| Crystal | Eg (eV) |
|---|---|
| PbClF | 5.2 |
| Ca3Cu2O4Cl2 | 1.4 |
| La3WO6Cl3 | 3.84 |
| Sb4Cl2O5 | 3.4 |
| HgCl2 | 4.4 |
| WO2Cl2 | 2.8 |
| Ag6PS5Cl | 2.01 |
| KBa2SnS4Cl | 2.3 |
| CsSnBr2Cl | 2.1 |
| Hg3Bi2S2Cl8 | 3.26 |